Laboratory data

| composition | hole mass [m_e], experimental |
|---|---|
| Ba1.6Eu0.4ZnSb2 (Ibam, 300 K) | 1.19 |
| Si (Fd-3m, heavy holes) | 0.49 |
| HfSe3 (P21/m, along a) | 1.17 |
| SnSe (Pnma, orthorhombic Pnma layered, along c, 20 K) | 0.16 |
| InSb (F-43m, light holes) | 0.015 |
| TiS3 (P21/m, along a) | 0.37 |
| SnSe (Pnma, orthorhombic layered (GeS type), along a, 100 K) | 0.8 |
| CdHg4Te5 (F-43m, heavy holes) | 0.7 |
| Mg2Si (Fm-3m) | 0.9 |
| WS2 (P63/mmc, monolayer, single layer, 300 K) | 0.39 |
| CaMg2Bi2 (P-3m1) | 0.46 |
| IrSb3 (Im-3, polycrystal) | 0.17 |